Experimental results

[lab-measured] In7Pt3 (Im-3m, polycrystal, 312 K): Fundamental nuclear quadrupole interaction frequency (magnitude; a measure of the local electric field gradient, which is axially symmetric) at a trace 111Cd atom (spin 5/2 level) replacing In on the 12d site of In7Pt3, the site with 3 atoms per formula unit, at 39 °C: value = 301.6 Mrad/s
[lab-measured] In7Pd3 (Im-3m, polycrystal, 823 K): Fundamental nuclear quadrupole frequency (magnitude; it measures the local, axially symmetric electric field gradient) at trace 111Cd atoms substituting on the In(3) site of In7Pd3, the site with 3 atoms per formula unit (12d), at 550 °C: value = 246.8 Mrad/s
[lab-measured] In7Pd3 (Im-3m, polycrystal, 823 K): Fundamental nuclear quadrupole frequency (magnitude; it measures the local, axially symmetric electric field gradient) at trace 111Cd atoms substituting on the In(4) site of In7Pd3, the site with 4 atoms per formula unit (16f), at 550 °C: value = 52.8 Mrad/s